Gap
- AgHgPS4: 2.63 eV
- Cd2Hg2Br2S2: 2.41 eV
- quicksilver: 0 eV
- mercury dibromide: 3.6 eV